The bandgap of CaLa2Ti3O10 is approximately 3.4 eV.

The bandgap of Ca2FeOsO6 is 1.2 eV.